Laboratory data

When HoAgGe (P-62m, powder, hexagonal twisted kagome (ZrNiAl-type), 300 K) is measured, the unit cell is a = 7.076 Å, c = 4.179 Å.

When NaSrAs (P-62m) is measured, the unit cell is a = 7.829 Å, c = 4.585 Å, 27.04 Å³ per atom.

When H16PtC3N4Cl4O (P21/c, 100 K) is measured, the unit cell is 10.76 Å³ per atom.

When ReB2 (P63/mmc, powder, 300 K) is measured, the unit cell is a = 2.899 Å, c = 7.475 Å.